Some typical values of the band gap are 1.63 eV for EuScCuS3, 0 eV for ScPt2, 2.13 eV for Sc2Se3, 6.0 eV for LaScO3, 3.14 eV for Sr3Sc2Cu2S2O5, 0.38 eV for ScNiSb, 5.4 eV for KSc(SeO3)2, 1.1 eV for ScP, 2.05 eV for ScCuS2 and 2.1 eV for GdScS3.